When Cs3GeTe3 (C2/c) is measured, the unit cell is 43.4 Å³ per atom. When VFe (Im-3m) is measured, the unit cell is a = 2.94 Å. When LuPd2Sn (Fm-3m, powder) is measured, the unit cell is a = 6.64 Å. Researchers measured YFeO3 (P63cm, powder, 298 K) and found that its unit cell is a = 6.07 Å, c = 11.74 Å. When CuGaGeS4 (I-42d) is measured, the unit cell is a = 5.3 Å, c = 10.21 Å. When Ir0.33Rh0.67 (Fm-3m) is measured, the unit cell is a = 3.81 Å. When Ni3Sn4 (C2/m) is measured, the unit cell is a = 12.21 Å, b = 4.06 Å, c = 5.22 Å. Researchers measured SmH2 (Fm-3m) and found that its unit cell is a = 5.38 Å, 12.9 Å³ per atom. Researchers measured K2SrP2O7 (P21/c) and found that its unit cell is 15.5 Å³ per atom. Researchers measured Na1.95Ca1.05CdSb2 (Pmc21, 170 K) and found that its unit cell is c = 7.82 Å. When BaV2SeO8 (Pnma, 296 K) is measured, the unit cell is a = 13.93 Å, b = 5.38 Å, c = 8.99 Å, 14.0 Å³ per atom. When Cu2SnS3 (F-43m) is measured, the unit cell is a = 5.43 Å. Researchers measured CsLu2Cu3Se5 (Cmcm) and found that its unit cell is a = 4.08 Å, b = 14.65 Å, c = 17.07 Å, 23.2 Å³ per atom. Researchers measured VPO7 (P21/c) and found that its unit cell is 14.8 Å³ per atom. When Y2Cr0.4Ga0.6SbO7 (Fd-3m, pyrochlore, Cr/Ga/Sb disordered, 2 K) is measured, the unit cell is a = 10.15 Å. When C28H24N3O (P-1, 100 K) is measured, the unit cell is 9.7 Å³ per atom. When C7H5BrNO (P-1, 297 K) is measured, the unit cell is 11.6 Å³ per atom. When SnBr4 (P21/c) is measured, the unit cell is 39.0 Å³ per atom. Researchers measured Na0.98K0.02CN (Pmmn, 5 K) and found that its unit cell is a = 3.64 Å, b = 5.48 Å, c = 4.83 Å. Researchers measured Ca3PbO (Pm-3m, 295 K) and found that its unit cell is a = 4.85 Å. Researchers measured LaOF (R-3m, powder) and found that its unit cell is a = 4.05 Å, c = 20.21 Å. When TlBiP2S6 (P21, 298 K) is measured, the unit cell is a = 6.6 Å, b = 7.37 Å, c = 9.79 Å. When NaSr2LaTi4O12 (I4/mcm) is measured, the unit cell is a = 5.5 Å, c = 7.79 Å. When La2MgCu2 (P4/mbm) is measured, the unit cell is a = 7.92 Å, c = 3.96 Å.